[experimental] K7CaLu2B15O30 (R32, 296 K): unit cell = a = 13.143 Å, c = 14.905 Å, 13.51 Å³ per atom
[experimental] ErAg(WO4)2 (C2/m): unit cell = a = 9.86 Å, b = 10.67 Å, c = 7.2 Å
[experimental] FeTe0.9S0.1 (P4/nmm): unit cell = a = 3.801 Å, c = 6.237 Å
[experimental] Na4Cd2Si3O10 (C2/c): unit cell = 12.69 Å³ per atom
[experimental] Sc3InN (Pm-3m): unit cell = a = 4.448 Å
[experimental] LuIr2 (Fd-3m): unit cell = a = 7.46 Å, 17.30 Å³ per atom
[experimental] Fe2GeO4 (Fd-3m, powder, 295 K): unit cell = a = 8.414 Å
[experimental] Bi1.97Ta0.03Se3 (R-3m, 300 K): unit cell = a = 4.14 Å, c = 28.62 Å
[experimental] K2ZrGe3O10 (P212121): unit cell = a = 7.426 Å, b = 10.397 Å, c = 13.643 Å, 16.46 Å³ per atom
[experimental] GaFeO3 (Pna21, powder, orthorhombic Pna21, Pna21 setting, 300 K): unit cell = a = 5.084 Å, b = 8.75 Å, c = 9.397 Å
[experimental] Ba8B5N10F (P-1): unit cell = 19.16 Å³ per atom
[experimental] MnH8SO8 (P21/c): unit cell = 9.23 Å³ per atom